Some typical values of the band-gap energy are 1.39 eV for ReSeS, 0.9 eV for KZrCuSe₃, 0.79 eV for Ba3Sn0.87Bi2.13Se8 and 1.0 eV for LaSbSe₂O.